With a forbidden gap of about 3.89 eV, CsCu₂Br₃ is a wide-gap material. The valence and conduction bands of BiTeBr are separated by 0.62 eV. AsSBr's forbidden gap is 2.5 eV. For Hg₂TeBr₃, E_g = 2.03 eV. The accepted value for the forbidden gap of Rb₂SnBr₃Cl₃ is about 3.14 eV. CsPbBrCl₂ (E_g = 2.88 eV) is a semiconductor. With a forbidden gap of 1.04 eV, Cs₂TiBr₂I₄ is a semiconductor. Rb₂TeBr₆ is a semiconductor. Its forbidden gap is 2.19 eV. It takes about 1.88 eV to lift an electron across the forbidden gap of Cs₂PtBr₆. Another example is Cs₂AgTlBr₆, with a forbidden gap of around 0.95 eV.